Pb₂As₂S₅'s bandgap is 1.64 eV. SrPb₃ has a bandgap of 0 eV. It is a metal. PbSb has no bandgap: it is a metal. Consider ZnGa₆Pb₅S₁₅, which has a bandgap of approximately 2.32 eV. The bandgap of PbTe is around 0.31 eV. What is the bandgap of PbBr₂? It is 4.23 eV. Ga₄Pb₄GeS₁₂ is a semiconductor whose bandgap is approximately 2.35 eV. The bandgap in Pb₅Sb₄S₁₁ amounts to around 1.32 eV. The bandgap of CsPb₂Br₅ is 3.4 eV. PbSe has a bandgap of 0.27 eV.